Table 3. Band gap of some solids
Material	$E_g$ (eV)
Cs4GeP4Se12	2.0
Al1.04In0.96P2	2.3
Cs2FeP2Se6	2.02
LaRhP	0
KPAuSe3	1.93
NiPSe3	1.2